## MoSe2 (P63/mmc, powder): Shrinkage of the cell volume of 2H-MoSe2 under pressure, given as the zero-pressure isothermal bulk modulus K0 = -V dP/dV of a third-order Birch-Murnaghan fit to volumes up to 35.9 GPa (K' = 11.6)
Measured results
value: 45.7 GPa

## MgTiO3 (R-3): Polyhedral bulk modulus of the TiO6 octahedron, -V dP/dV of its own volume, from compression to at most 10 GPa; positive means the octahedron shrinks under pressure
Measured results
value: 245 GPa

## Pt (Fm-3m): Adiabatic elastic constant C11 of fcc Pt under 21.4 GPa of pressure (helium medium) at room temperature, up from 348.7 GPa at ambient pressure
Measured results
value: 496.2 GPa

## LaS (Fm-3m, powder): Pressure at which LaS transforms from the NaCl (B1) to the CsCl (B2) structure on compression (lower end of the reported 27-28 GPa range)
Measured results
value: 27 GPa

## Sr(FeAs)2 (I4/mmm, along c, 295 K): Incompressibility of the c axis of tetragonal SrFe2As2 under pressure below 8 GPa (±0.2 GPa; positive means c shrinks), from an Eulerian finite-strain fit, against 256.6 GPa for a. Its size implies the volume-like convention, about one third of -dP/dln(c), though the source doesn't state this
Measured results
value: 30.3 GPa

## NiPS3 (C2/m, powder, monoclinic layered (LP) to slipped monoclinic (HP-I)): onset of structural transition LP (C2/m) to HP-I (C2/m, a/3 layer slip); complete near 20 GPa
Measured results
value: 15 GPa

## KBe2BO3F2 (R32, powder): Approximate hydrostatic pressure at which the Raman mode stretching the BeO3F tetrahedra along c peaks in frequency: it hardens below this pressure and softens above it up to 8 GPa
Measured results
value: 3 GPa

## AlF3 (R-3c, powder, 295 K): Zero-pressure bulk modulus (±8 GPa) of α-AlF3 from its volume under compression below about 12 GPa, by an unweighted third-order Birch-Murnaghan fit with K' = 5.8 ± 2.5
Measured results
value: 39 GPa

## Cd2Re2O7 (Fd-3m, high-pressure rhombohedral R-3m phase, 300 K): transition to centrosymmetric R-3m phase at room temperature
Measured results
value: 21 GPa

## CdCr2O4 (Fd-3m, cubic normal spinel, 300 K): structural transition from cubic spinel, from anomaly in crystal-field excitations
Measured results
value: 15 GPa

## CaO (Fm-3m, powder, 485 K): Zero-pressure bulk modulus of CsCl-type (B2, Pm-3m) CaO at 485 K, 136 ± 20 GPa from a fit to high-pressure volumes with K' fixed at 4; rocksalt CaO has 123 GPa at 488 K (K' fixed at 3.6) in the same study
Measured results
value: 136 GPa

## Cs3Bi2Br9 (P-3m1, powder, trigonal (II) to trigonal (III), 300 K): second isostructural transition, Trigonal(II) to Trigonal(III)
Measured results
value: 2.4 GPa